The band gap is 0 eV for Ce₂C₃, 0 eV for CeRu₃Si₂, 0 eV for CeAl₂, 0 eV for CePt₅, 0 eV for CeSb, 0 eV for CePd₂Si₂, 0.75 eV for CeCd₃P₃, 5.95 eV for Cs2NaLa0.995Ce0.005Br6, 2.77 eV for Ce₃Cl(SiS₄)₂ and 0.22 eV for Cu₂CeSe₃.